Consider NH4H2PO4, which has a band gap of approximately 6.8 eV. Consider Co(SiP)3, which has a band gap of approximately 1.46 eV. Rb4Pb(PSe4)2 is a semiconductor with a band gap of about 2.22 eV. Take the band gap of P (black) to be about 0.3 eV.